Experimental results

[experimental] Cu2SbH4CS3N (P21/c, 150 K): unit cell = 14.1 Å³ per atom
[experimental] Nd2TiO5 (Pnma): unit cell = a = 10.72 Å, b = 3.84 Å, c = 11.36 Å, 14.6 Å³ per atom
[experimental] Co3Sn2S2 (R-3m, shandite, hexagonal setting): unit cell = a = 5.37 Å, c = 13.18 Å
[experimental] UAs (Fm-3m): unit cell = a = 5.77 Å, 24.0 Å³ per atom